{"formula": "LiGaO2 (Pna21, 295 K)", "source": "lab-measured", "thermal conductivity [W/(m K)]": 17}
{"formula": "Ag2GeS3 (Cmc21, polycrystal, 91% dense, 300 K)", "source": "lab-measured", "thermal conductivity [W/(m K)]": 0.26}
{"formula": "AgGa5Te8 (I41/a, polycrystal, 295 K)", "source": "lab-measured", "thermal conductivity [W/(m K)]": 0.54}
{"formula": "SrFPbBiS3 (P4/nmm, 300 K)", "source": "lab-measured", "thermal conductivity [W/(m K)]": 0.86}
{"formula": "SnSe (Pnma, along c, 300 K)", "source": "lab-measured", "thermal conductivity [W/(m K)]": 1.7}
{"formula": "Hg0.7Cd0.3Te (F-43m, 298 K)", "source": "lab-measured", "thermal conductivity [W/(m K)]": 0.973}
{"formula": "CuCdInSe3 (F-43m, subtracted, 295 K)", "source": "lab-measured", "thermal conductivity [W/(m K)]": 2.3}
{"formula": "Cs2SnI6 (Fm-3m, subtracted, 295 K)", "source": "lab-measured", "thermal conductivity [W/(m K)]": 0.29}
{"formula": "Bi2TeI (C2/m, polycrystal, in the basal plane, subtracted, 300 K)", "source": "lab-measured", "thermal conductivity [W/(m K)]": 0.8}
{"formula": "TiO2 (P42/mnm, along c, 295 K)", "source": "lab-measured", "thermal conductivity [W/(m K)]": 9.3}
{"formula": "LiCoO2 (R-3m, film, 295 K)", "source": "lab-measured", "thermal conductivity [W/(m K)]": 9.8}
{"formula": "In0.80Ga0.20N (P63mc, film, 302 nm, 295 K)", "source": "lab-measured", "thermal conductivity [W/(m K)]": 5.1}